Table 2. Bandgap of some solids
Material	Eg (eV)
C24H26N2O2S2	2.74
naphthalene (C10H8)	5.0